RbI is characterized by a bandgap of approximately 6.1 eV. CsI is known to have a bandgap of 6.2 eV. How wide is the bandgap in Cs2NaYI6? It's 3.65 eV. Cu2I2Se6 is a semiconductor with a bandgap of 1.95 eV.